Laboratory data

Experiment gives C5H4ON4 (C2/c, 123 K) a unit cell of 9.99 Å³ per atom.
Experiments find that CoH10C6N4Cl4 (P21/c, 100 K) has a unit cell of 12.51 Å³ per atom.
Experiment gives Yb2Co12P7 (P-6) a unit cell of a = 9.027 Å, c = 3.582 Å, 12.04 Å³ per atom.
Experiments find that C3H7O2N (P212121, 81 K) has a unit cell of a = 5.89 Å, b = 5.99 Å, c = 12.22 Å, 8.29 Å³ per atom.
Experiments find that MoN (P63mc, powder) has a unit cell of a = 5.737 Å, c = 5.619 Å.
Experiment gives C18H8S4 (P21/c, 296 K) a unit cell of a = 5.913 Å, b = 7.854 Å, c = 31.094 Å.
Experiment gives C7H8CuIN2O2 (P-1, 296 K) a unit cell of 11.41 Å³ per atom.
Experiment gives U3Sb4Co3 (I-43d) a unit cell of a = 9.284 Å.
Experiment gives Eu3Sb5O12 (I-43m) a unit cell of a = 11.036 Å, 16.80 Å³ per atom.
Experiments find that EuGa2Te4 (Imma, 295 K) has a unit cell of b = 23.075 Å.
Experiments find that Cr3PC (Cmcm) has a unit cell of a = 3.051 Å, b = 9.702 Å, c = 7.295 Å.
Experiment gives BaPt2P3 (P21/c) a unit cell of c = 11.574 Å.
Experiments find that Ba3CaTa2O9 (P-3m1, powder) has a unit cell of a = 5.903 Å, c = 7.274 Å.
Experiments find that CaAu2 (Imma) has a unit cell of a = 4.6 Å, b = 7.085 Å, c = 8.055 Å, 21.88 Å³ per atom.
Experiment gives Nd6S4BrN3 (Pnma) a unit cell of a = 11.386 Å, b = 4.009 Å, c = 27.113 Å, 22.10 Å³ per atom.
Experiments find that Tl2CdSnSe4 (I-42m) has a unit cell of a = 8.048 Å, c = 6.857 Å.
Experiments find that Si12Ni31 (P321) has a unit cell of a = 6.671 Å, c = 12.288 Å, 11.01 Å³ per atom.
Experiment gives Zn0.6Cu0.4CrFeO4 (Fd-3m) a unit cell of a = 8.386 Å.
Experiments find that ErIO (P4/nmm) has a unit cell of a = 3.902 Å, c = 9.172 Å.
Experiments find that BaPS3 (P21/c, 298 K) has a unit cell of b = 7.587 Å.
Experiments find that PdRh (Fm-3m) has a unit cell of a = 3.847 Å.
Experiments find that SmFeO3 (Pnma, powder, 295 K) has a unit cell of a = 5.591 Å, b = 7.711 Å, c = 5.402 Å.
Experiment gives Na2In2Sb3 (P21/c) a unit cell of 30.69 Å³ per atom.
Experiments find that Fe2SiO4 (Pnma) has a unit cell of a = 10.479 Å, b = 6.087 Å, c = 4.819 Å.